The band gap of UNiGa is 0 eV, as it is metallic.

NiCr2O4 exhibits a band gap of 1.8 eV.

The band gap of YbNi4P2 is 0 eV, as it is metallic.

It takes 3.34 eV to lift an electron across the band gap of NiAl2O4.

Ni3Bi2S2 is a metal, with no band gap.

What is the band gap of Ni3Mn? It has none, as it is a metal.

UNi2 is a metal ($E_g$ = 0 eV).

The band gap in LiNiPO4 amounts to about 5.1 eV.

PrNi5 is a metallic conductor, and has no band gap.

Ni(CN)2's band gap is 2.0 eV.